Band gap
- terbium dodecaboride (TbB12): 0 eV
- cobalt monoboride: 0 eV
- YOs3B2: 0 eV
- molybdenum monoboride (MoB): 0 eV
- calcium boride (CaB6): 1.0 eV
- La(CoB)2: 0 eV
- scandium nickel borocarbide (ScNi2B2C): 0 eV
- YCo3B2: 0 eV
- Zn2BHO4: 5.33 eV
- manganese diboride (MnB2): 0 eV